LiGaSe2
Band gap: 3.57 eV

Li2W2O7
Band gap: 4.03 eV